With a band gap of 3.1 eV, RbVO3 is a wide-gap material. For RbH3(SeO3)2, $E_g$ = 4.84 eV. The band gap in Cu3LiSn2O6 amounts to 2.2 eV. The accepted value for the band gap of NaCu2O2 is about 2.25 eV.